With a band gap of 0.81 eV, GaAs0.5Sb0.5 is a semiconductor.

GaS0.37Se0.63 has a band gap of 2.24 eV.